E_g(MgSiP2) = 2.03 eV.

For LuNi4P2, the forbidden gap is zero.

Li3AlP2 has a forbidden gap of 2.75 eV.

Cd4P2Cl3 has a 2.21 eV forbidden gap.

For MoRuP, the forbidden gap is zero.

E_g(SiP) = 1.71 eV.